When ZnMn2O4 (I41/amd, powder, 300 K) is measured, the unit cell is a = 5.716 Å, c = 9.227 Å. When MgB2 (P6/mmm, powder, 300 K) is measured, the unit cell is a = 3.082 Å, c = 3.522 Å. When LiSCN (Pnma) is measured, the unit cell is a = 12.151 Å, b = 3.736 Å. When LiMoAsO6 (Pna21) is measured, the unit cell is a = 9.379 Å, b = 4.904 Å, c = 8.911 Å, 11.39 Å³ per atom. Researchers measured WSCl4 (P-1) and found that its unit cell is 26.27 Å³ per atom. Researchers measured HfRu (Pm-3m) and found that its unit cell is a = 3.225 Å, 16.77 Å³ per atom. When CoS (P63/mmc) is measured, the unit cell is a = 3.377 Å, c = 5.15 Å, 12.72 Å³ per atom. When Cs2PbN2Cl2O6 (I41/amd, 298 K) is measured, the unit cell is a = 5.691 Å, c = 32.946 Å, 20.52 Å³ per atom. When CdH5C4N3O6 (P21/c, 298 K) is measured, the unit cell is 10.47 Å³ per atom. Researchers measured As (Cmce) and found that its unit cell is a = 3.63 Å, b = 10.96 Å, c = 4.45 Å, 22.13 Å³ per atom. When Ho5Rh3 (P63/mcm) is measured, the unit cell is a = 8.1 Å, c = 6.337 Å, 22.50 Å³ per atom. Researchers measured Fe1.926P0.0443O3 (R-3c) and found that its unit cell is a = 5.033 Å, c = 13.762 Å.